Values from experiment

According to lab measurements, Ti5O9 (P-1) has a unit cell of a = 5.569 Å.
According to lab measurements, C10H11NO2 (P21, 293 K) has a unit cell of 9.42 Å³ per atom.
In the laboratory, LiInO2 (I41/amd) shows a unit cell of a = 4.312 Å, c = 9.342 Å.
According to lab measurements, BPPbO5 (P3121) has a unit cell of a = 6.851 Å, c = 6.821 Å, 11.55 Å³ per atom.
In the laboratory, C13H11Br2N2Sb (Cm, 120 K) shows a unit cell of a = 7.781 Å, b = 16.546 Å, c = 5.573 Å.
In the laboratory, BaIrF6 (R-3) shows a unit cell of a = 7.396 Å, c = 7.283 Å.
According to lab measurements, K2UO4 (I4/mmm, powder, 295 K) has a unit cell of a = 4.332 Å, c = 13.188 Å.
In the laboratory, RbScSe2O6 (P63mc, 298 K) shows a unit cell of a = 5.593 Å, c = 12.233 Å, 16.57 Å³ per atom.